The valence and conduction bands of Ca₃SiO are separated by 0.87 eV.

Take the band gap of Cd0.5Ca0.5O to be about 2.83 eV.